For EuErCuSe₃, $E_g$ = 1.79 eV. Na₈Eu₂(Ge₂S₆)₂ possesses a forbidden gap of 2.15 eV. Cu₂EuGeSe₄ is a semiconductor with a forbidden gap of 1.74 eV. The forbidden gap of Eu(ZnAs)₂ is approximately 1.12 eV. Ba1.9Eu0.1MgSi2O7 is characterized by a forbidden gap of 6.89 eV. The conduction band of EuMn₂P₂ lies about 0.68 eV above its valence band. It takes around 0.45 eV to lift an electron across the forbidden gap of EuZn₂Sb₂. Cesium europium chloride (CsEuCl₃)'s forbidden gap is approximately 2.91 eV. The valence and conduction bands of EuGa₂Te₄ are separated by 1.1 eV. With a forbidden gap of 1.09 eV, EuZrS₃ is a semiconductor.